It takes about 0.26 eV to lift an electron across the forbidden gap of MnO₂ (β).

What is the forbidden gap of MnTa₃S₆? It has none, as it is a metal.

Consider Mn₄Ta₂O₉, which has a forbidden gap of about 3.5 eV.

For manganese silicon nitride (MnSiN₂), E_g = 3.5 eV.